Laboratory data

When ErPd2Sn (Fm-3m, in an fcc type-II pattern with an additional modulation, by neutron scattering, at low temperature) is measured, the magnetic order is antiferromagnetic. Researchers measured Ho2CoGa8 (P4/mmm, of the Ho moments, by magnetic susceptibility, on a single crystal, for Ho) and found that its magnetic order is antiferromagnetic. Researchers measured Er2GeRh3 (R-3m, by magnetisation, at low temperature) and found that its magnetic order is ferromagnetic. Researchers measured CsVBr3 (P63/mmc, in a 120° triangular pattern, by neutron scattering, at low temperature) and found that its magnetic order is antiferromagnetic. Researchers measured GdNbO4 (C2/c, at low temperature) and found that its magnetic order is antiferromagnetic. When Ba3ZnRu2O9 (P63/mmc, down to 0.037 K) is measured, the magnetic order is none. Researchers measured DyH2 (Fm-3m, from the heat capacity, at low temperature) and found that its magnetic order is antiferromagnetic. Researchers measured AlAu2Mn (Fm-3m) and found that its magnetic order is ferromagnetic. Researchers measured CeAuAl3 (I4mm, tetragonal BaNiSn3 type) and found that its magnetic order is antiferromagnetic. When TbMnO3 (Pnma, orthorhombic distorted perovskite) is measured, the magnetic order is antiferromagnetic. When ErNi2P2 (I4/mmm, of the Er moments, with k = (1/2, 0, 1/2), by neutron diffraction, on a powder, at low temperature, for Er) is measured, the magnetic order is antiferromagnetic. When CsMnBr3 (P63/mmc, in a 120° triangular pattern, by neutron scattering, at low temperature) is measured, the magnetic order is antiferromagnetic. When EuAg4Sb2 (R-3m, at 2 K, by magnetisation and heat capacity, on a single crystal) is measured, the magnetic order is antiferromagnetic. When CeRhC2 (P43, incommensurate, with k = (1/2, 1/2, 0.228), at 0.3 K, by neutron diffraction, on a powder) is measured, the magnetic order is antiferromagnetic. Researchers measured GdCr3(BO3)4 (R32, of the Cr moments, at 4.2 K, by antiferromagnetic resonance, on a single crystal, for Cr) and found that its magnetic order is antiferromagnetic. Researchers measured InPdTm (P-62m, at 1.72 K, by SQUID magnetometry, on a polycrystal) and found that its magnetic order is antiferromagnetic. When LiFeAs (P4/nmm, down to 1.5 K, by muon-spin rotation, on a polycrystal) is measured, the magnetic order is none. Researchers measured CsMnP (P4/nmm, in a pattern that doubles the cell along c, by neutron diffraction) and found that its magnetic order is antiferromagnetic. When CoSb (P63/mmc, by magnetic and transport measurements, on single crystals of Co₁.₀₅Sb) is measured, the magnetic order is none. Researchers measured CoRh2O4 (Fd-3m, powder, cubic spinel, 4 K) and found that its magnetic order is antiferromagnetic. Researchers measured CaRhO3 (Cmcm, with weak ferromagnetism, at low temperature) and found that its magnetic order is antiferromagnetic. Researchers measured Ba2Co9O14 (R-3m, by neutron diffraction, on a powder, at low temperature) and found that its magnetic order is antiferromagnetic. Researchers measured BCU (Cmcm, down to 4.2 K, by magnetic susceptibility) and found that its magnetic order is none. Researchers measured La2LiOsO6 (P21/c, in a type I fcc pattern, at 3.5 K, by neutron diffraction, on a powder) and found that its magnetic order is antiferromagnetic.